MnCd4Te5 exhibits a bandgap of around 1.72 eV. Going from manganese(II) telluride to zinc manganese oxide (ZnMn2O4), the bandgap rises from 1.3 eV to 1.7 eV. Take the bandgap of Na8Mn2(Ge2Se6)2 to be 1.95 eV. Consider manganese(II) fluoride, which has a bandgap of around 9.0 eV. The accepted value for the bandgap of TbMn2O5 is 1.4 eV. MnSb2S4 is a semiconductor. Its bandgap is approximately 1.0 eV. Manganese monogermanide (MnGe) is a metal, with no bandgap. NaSn0.5Mn0.5S2 is known to have a bandgap of approximately 0.7 eV. BaMn2Sb2's bandgap is around 0.41 eV.